Laboratory data

- MnSb (P63/mmc, polycrystal): Ferromagnetic Curie temperature (approximate) with 20% of the Mn replaced by Cr, Mn0.8Cr0.2Sb; lowered from about 600 K in undoped MnSb: value (measured) 480 K